CdSnSCl2
Bandgap: 2.87 eV

cadmium silicon diarsenide (CdSiAs2)
Bandgap: 1.55 eV

Cd3PCl3
Bandgap: 2.7 eV

cadmium(II) chloride (CdCl2)
Bandgap: 6.4 eV

CsCdSmSe3
Bandgap: 2.47 eV

Zn0.92Cd0.08Se
Bandgap: 2.61 eV

Pb0.9Cd0.1I2
Bandgap: 2.4 eV

cadmium pyrotantalate
Bandgap: 3.35 eV

LaCd3P3
Bandgap: 0.73 eV

Cd0.95Mn0.05Te
Bandgap: 1.66 eV